Ba2In2Si3O10S has a bandgap of about 4.64 eV.

The bandgap in PGO amounts to 3.2 eV.

The bandgap of TaON (P21/c) is 2.4 eV.

Scandium niobate (ScNbO4) is characterized by a bandgap of 4.8 eV.

The bandgap of barium nickel tungstate is around 3.2 eV.

Lithium metatantalate is known to have a bandgap of 4.7 eV.

Monobasic potassium phosphate (KH2PO4) has a wider bandgap (7.0 eV) than Li0.031Ni0.969O (3.84 eV).

Bi2Pd(SeO3)4 is known to have a bandgap of 2.06 eV.

Another example is Bi2TeO5, with a bandgap of 3.21 eV.